| Material | $E_g$ (eV) |
|---|---|
| Cs3Sb1.48Bi0.52Cl9 | 2.83 |
| Nb₅Sb₄ | 0 |